The accepted value for the band gap of Gd2Cl3 is 0.85 eV. KClO3's band gap is 8.0 eV. For Hg3AsS4Cl, the band gap is 2.41 eV. Ba3FeS4Cl has a 1.65 eV band gap. NaBa4Ge3S10Cl is known to have a band gap of 3.49 eV. CsSnBrCl2 is characterized by a band gap of about 2.42 eV.